Some typical values of the band gap are 0 eV for Cu0.7Zn0.3, 2.0 eV for La5Cu6.33O4S7, 1.13 eV for CuGa0.25In0.75Se2, 1.2 eV for InCuSeS, 0 eV for Cu2MnAl, 0 eV for BaCu13, 4.39 eV for CuAlBr2Cl2, 0 eV for UCu5, 1.5 eV for CuLaPbS3 and 1.38 eV for Cu2CdSnS4.